Consider Y4S3(Si2O7), which has a forbidden gap of 3.6 eV.

C18H10Cl2O2S2 is characterized by a forbidden gap of approximately 2.08 eV.

It takes approximately 2.45 eV to lift an electron across the forbidden gap of TlGaS2.

The valence and conduction bands of Ce4Si3S12 are separated by 2.38 eV.

Ba3GeS5 possesses a forbidden gap of approximately 3.0 eV.

The forbidden gap of KHfCuS3 is 1.7 eV.